Tl₂HgGeSe₄ is a semiconductor. Its band gap is about 1.28 eV. How wide is the band gap in Cu0.635Ga0.62Ge0.375S2? It's 2.29 eV. The band gap of Pb₂GeSe₄ (1.42 eV) is narrower than that of BaGa₂GeSe₆ (2.22 eV).